Ba₃GeS₅'s bandgap is 3.0 eV.

BaPb₃ has a bandgap of 0 eV. It is a metal.